Hf3Co(CuS4)2 (E_g = 0.22 eV) is a narrow-gap material. The accepted value for the energy gap of RuS1.95 is 1.36 eV.